The gap of UIr2Zn20 is 0 eV, as it is metallic.

UPdSb has no gap: it is a metal.

What is the gap of UAu2Si2? It has none, as it is a metal.

For UIn3, the gap is zero.